Cs2SnCl2.68Br3.32 exhibits a bandgap of 3.55 eV.

For Rb2CuCl2Br2, E_g = 1.88 eV.

CsSnCl2.7Br0.3 has a bandgap of around 2.71 eV.

Rb2SnBr3Cl3 has a wider bandgap (3.14 eV) than Hg7InS6Cl5 (2.54 eV).

Pr3WO6Cl3 has a 3.34 eV bandgap.